For Tl2SiS3, the bandgap is around 2.6 eV.

For thallium pentasulfide (Tl2S5), $E_g$ = 1.5 eV.

The bandgap in Tl2In2SeS3 amounts to around 2.19 eV.

Going from Rb1.56Ni0.78Ti7.22O16 to Ti0.9532V0.0468O2, the bandgap rises from 2.45 eV to 3.12 eV.

The bandgap of TiO2 (rutile) is around 3.0 eV.